Some typical values of the bandgap are 0.93 eV for SnSe0.87S0.1I0.03 and 1.94 eV for Cu2ZnSn0.5Ge0.5S4.